Ta3Ir
Band gap: 0 eV

CeIr2B2
Band gap: 0 eV